Table 9. Forbidden gap of some solids
Material	Eg (eV)
Ti0.99Cu0.01O2	3.08
Ba3Sc2Cu2S2O5	3.27
SrCaTa2(NO2)2	2.35
KH2PO4	7.0